Ti0.25Zr0.75
Forbidden gap: 0 eV

Zr3Ir
Forbidden gap: 0 eV

Zr5Re24
Forbidden gap: 0 eV

BaHf0.365Zr0.635S3
Forbidden gap: 1.89 eV

zirconium pyrovanadate (ZrV2O7)
Forbidden gap: 2.05 eV

Zr3Tl
Forbidden gap: 0 eV